It takes 0.34 eV to lift an electron across the band gap of lithium iridate (Li2IrO3). Dysprosia (Dy2O3) is known to have a band gap of 5.0 eV. CsSc(SeO3)2 is an insulator. Its band gap is 5.2 eV. The conduction band of Ba2TbBiO6 lies 0.92 eV above its valence band. K6Sb12O18(SbS3)2's band gap is about 2.25 eV. With a band gap of about 3.0 eV, Lu0.5Tb0.5VO4 is a semiconductor. The accepted value for the band gap of Ba3S(GeOS3) is 3.63 eV. The valence and conduction bands of Ca3SiO are separated by 0.87 eV. Zn4B6O12Se is known to have a band gap of 4.42 eV. ScCuCa0.01O2 is a wide-gap material. Its band gap is 3.91 eV.